| Crystal | $E_g$ (eV) |
|---|---|
| ZnCr2Se4 | 1.28 |
| ZnSe0.5Te0.5 | 2.3 |
| CaZn2N2 | 1.9 |
| Ag5Zn8 | 0 |
| ZnLa2Se4 | 1.86 |
| ZnGeN2 | 3.3 |
| Ag2ZnSiS4 | 3.28 |
| Ce2Zn17 | 0 |
| ZnS | 3.67 |
| Cu2ZnSn0.1Ge0.9S4 | 2.2 |